cobalt
Bandgap: 0 eV

Co4Sc5Si10
Bandgap: 0 eV

cobalt monogermanide
Bandgap: 0 eV

YbGa5Co
Bandgap: 0 eV

Co(SbO3)2
Bandgap: 1.82 eV

lithium cobalt(II) phosphate (LiCoPO4)
Bandgap: 4.6 eV

EuCo2P2
Bandgap: 0 eV

FeCo
Bandgap: 0 eV

cobalt(II) chloride (CoCl2)
Bandgap: 3.35 eV

CoU6
Bandgap: 0 eV